LuVO4 (I41/amd) | measured | highest zone-centre phonon 900 cm⁻¹
Sr2MnWO6 (P21/c, powder) | measured | highest zone-centre phonon 830 cm⁻¹
Se (P3221, film) | measured | highest zone-centre phonon 235 cm⁻¹
YbF3 (Pnma, 295 K) | measured | highest zone-centre phonon 530 cm⁻¹
ZrS3 (P21/m) | measured | highest zone-centre phonon 530 cm⁻¹
CHN (Imm2, film, 120 K) | measured | highest zone-centre phonon 3140 cm⁻¹
InSe (P-6m2) | measured | highest zone-centre phonon 226 cm⁻¹
CsCuPSe3 (P21/c, powder) | measured | highest zone-centre phonon 467 cm⁻¹
SrFeO3 (Pm-3m, film, cubic perovskite) | measured | highest zone-centre phonon 578 cm⁻¹
Rb2NaSc0.99Ti0.01F6 (Fm-3m, 295 K) | measured | highest zone-centre phonon 512 cm⁻¹
RbBrF6 (R-3, powder) | measured | highest zone-centre phonon 564 cm⁻¹
YbVO4 (I41/amd) | measured | highest zone-centre phonon 898 cm⁻¹
RuTe2 (Pa-3, 80 K) | measured | highest zone-centre phonon 247 cm⁻¹
Cl (Cmce, 15 K) | measured | highest zone-centre phonon 540 cm⁻¹
CaWO4 (I41/a, nanostructure) | measured | highest zone-centre phonon 910 cm⁻¹
FeVMoO7 (P-1, powder) | measured | highest zone-centre phonon 979 cm⁻¹